Laboratory data

formula & method & Curie-Weiss temperature [K] \\
\hline
HgCr2Se4 (Fd-3m) & experiment & 200 \\
EuS (Fm-3m) & experiment & 19 \\